Energy gap
- CdSe0.4Te0.6: 1.4 eV
- hafnium triselenide (HfSe3): 1.02 eV
- Cu3SbSe4: 0.31 eV
- palladium monoselenide: 0.2 eV